Band gap
- lanthanum scandium oxide: 6.0 eV
- BaSr2Sc2Cu2S2O5: 3.21 eV
- scandium sesquisulfide (Sc2S3): 2.8 eV
- Ba2ScSbO6: 4.2 eV
- scandium monosilicide (ScSi): 0 eV
- Co2Sc: 0 eV
- Sc3NiC4: 0 eV
- ZnSc2S4: 2.1 eV
- GdScS3: 2.1 eV
- praseodymium scandate (PrScO3): 4.74 eV